Values from experiment

Experiment gives C10H8Cl2O3 (Cc, 294 K) a unit cell of 11.4 Å³ per atom.